Band gap
- BiCuSO: 1.07 eV
- InTlSnS₄: 1.8 eV
- SrLaCuS₃: 1.86 eV
- Eu₃S₄: 1.7 eV
- Cs(SbS₂)₂: 2.05 eV
- B₂S₃: 3.7 eV